| Crystal | Bandgap (eV) |
|---|---|
| SrAl2O4 | 6.5 |
| CuAlBr2Cl2 | 4.39 |